Measured properties

SrLiTa2HO7 (Ama2, powder) | experimental | highest zone-centre phonon 3495 cm⁻¹
InSe (R3m, few layer, 3 layers, layered gamma, trilayer, 300 K) | experimental | highest zone-centre phonon 228 cm⁻¹